Table 6. Band gap of some solids
Material	Eg (eV)
Rb2HC3N3O3	4.96
Sr2Cu(ClO)2	2.0